| Material | E_g (eV) |
|---|---|
| Ag₃CuS₂ | 1.05 |
| Cd₂GaAgS₄ | 2.28 |
| silver indium oxide (AgInO₂) | 1.92 |
| CrAg(PS₃)₂ | 1.32 |
| Ag₃AuTe₂ | 0.58 |
| disilver sulfate (Ag₂SO₄) | 3.86 |
| AgYSiS₄ | 3.18 |
| Ag₂In₂SiSe₆ | 1.68 |
| RbAgSe₄ | 1.58 |
| CuAgZnSnS₄ | 1.4 |